## ZrV2 (Fd-3m): Approximate entropy of the low-temperature structural transition of the cubic Laves phase V2Hf(1-x)Zr(x), given as a positive magnitude, for alloys on the HfV2 side (x below about 0.3, so more than about 70% of the Zr replaced by Hf); down from 5.5 J/(mol K) on the ZrV2 side
Lab-measured results
value: 2 J/(mol K)